Table 1. Band gap of some solids
Material	$E_g$ (eV)
BaLa4Ti4O15	3.85
SrAl12O19	7.6